For antimony selenobromide, Eg = 1.84 eV. Take the bandgap of K₂HgSnSe₄ to be 2.01 eV. Eg(GaTe0.6Se0.4) = 1.78 eV. For Tl₂Ge₂Se₅, Eg = 2.0 eV.